Some typical values of the bandgap are 13.7 eV for LiF, 2.6 eV for PrSF, 12.2 eV for MgF2, 3.6 eV for BiOF, 9.0 eV for MnF2, 2.53 eV for GdSF, 2.6 eV for NdSF, 2.48 eV for Cd2NF, 12.0 eV for CaF2 and 2.53 eV for LaFS0.81Se0.19.